Table 1. Band gap of some solids
Material	$E_g$ (eV)
Cu6Ge6O18	3.47
Cu2ZnGeS4 (orthorhombic)	2.1
Cu6PS5Br	2.2
copper(I) azide	4.17